Ga₂S₃
Band-gap energy: 2.84 eV

GaS0.37Se0.63
Band-gap energy: 2.24 eV

Ga0.995B0.005Se
Band-gap energy: 1.96 eV

CsGaS₃
Band-gap energy: 2.78 eV

Gd₃Sc₂Ga₃O₁₂
Band-gap energy: 6.4 eV

Bi₂Ga₄O₉
Band-gap energy: 2.75 eV